Table 6. Band gap of some solids
Material	$E_g$ (eV)
Mg3Sb1.4Bi0.6	0.27
Sn₂SbS₂I₃	1.5
Sb₅O₇I	3.3
CrSbSe₃	0.7
Mg₃Sb₂	0.82
Mg3Sb1.5Bi0.5	0.28